Sr5Nb4O15 possesses a bandgap of 4.04 eV.

The accepted value for the bandgap of NiNb2O6 is around 2.2 eV.

NbC has no bandgap: it is a metal.

Bi2GaNbO7 is known to have a bandgap of 2.75 eV.